{"formula": "Ni (Fm-3m): Mo-Ni nearest-neighbour bond length around substitutional Mo in fcc Ni with 2 at.% Mo; longer than the Ni-Ni distance of pure Ni, so the first shell relaxes outward", "source": "measured", "value [A]": 2.51}
{"formula": "ZnS (F-43m, 295 K): Amount by which the Co-S nearest-neighbour bond is shorter than the Zn-S bond in zinc-blende Zn1-xCoxS (Zn-S minus Co-S; positive means Co-S is shorter), for x = 0.05 to 0.25, with no significant dependence on x", "source": "measured", "value [A]": 0.026}
{"formula": "SnO2 (P42/mnm, film): Lattice constant a, by X-ray diffraction, of a nanocrystalline Br-doped SnO2 film with about 1-2% Br at its surface by XPS, slightly above the 4.720 A of the undoped film", "source": "measured", "value [A]": 4.723}
{"formula": "Ru (P63/mmc, film): Hexagonal lattice constant c (twice the plane spacing along the growth axis) within the Fe layers of a hexagonal (0001) Fe/Ru superlattice, approximate; the layer thicknesses are not given in the abstract", "source": "measured", "value [A]": 4.11}